Going from Sr1.3Pb0.7GeSe4 to Cs2HgGe3S8, the forbidden gap rises from 1.65 eV to 3.27 eV.